CsPbBr1.8Cl1.2
Band gap: 2.53 eV

RbPb2Br4I
Band gap: 2.94 eV

SrIBr
Band gap: 5.7 eV

Cs3Bi2I6Br3
Band gap: 2.05 eV